Going from Al0.44In0.56P to cuprous aluminum tetrabromide (CuAlBr4), the band gap rises from 2.33 eV to 4.39 eV. Consider Al0.8Ga0.2Sb, which has a band gap of about 1.49 eV. Zr3Al is a metallic conductor, and has no band gap.